{"formula": "CuGaTe2 (I-42d)", "source": "experimental", "longitudinal speed of sound [km/s]": 3.817}
{"formula": "Cu0.2Ag0.8InTe2 (I-42d, 295 K)", "source": "experimental", "longitudinal speed of sound [km/s]": 3.252}
{"formula": "CrGeTe3 (R-3, polycrystal)", "source": "experimental", "longitudinal speed of sound [km/s]": 3.206}
{"formula": "Cu2.88Ag0.12SbSe4 (I-42m, 95.9% dense, 295 K)", "source": "experimental", "longitudinal speed of sound [km/s]": 3.899}
{"formula": "ZrFe2 (Fd-3m, on a polycrystal)", "source": "experimental", "longitudinal speed of sound [km/s]": 5.67}